Forbidden gap
- Ba3Sc0.5In1.5O5Cu2S2: 2.09 eV
- copper gallium diselenide (CuGaSe₂): 1.68 eV
- GaCuO₂ (Pna21): 1.47 eV
- CuBiS₂: 1.65 eV
- La₂CuSbS₅: 2.06 eV
- KCu₃S₂: 1.46 eV